For NdO, the band gap is zero.

The band gap of NdTe2 is approximately 0.48 eV.

How wide is the band gap in Nd2SO2? It's around 4.28 eV.

The band gap of NdVO4 (zircon) is approximately 3.72 eV.

The conduction band of NdFeO3 lies 2.06 eV above its valence band.

For NdSe, the band gap is zero.

Nd2O3 possesses a band gap of 4.6 eV.

Eg(NdHfO2N) = 3.4 eV.

NdCuTeO has a 2.26 eV band gap.

The band gap in Nd2Se3 amounts to 1.6 eV.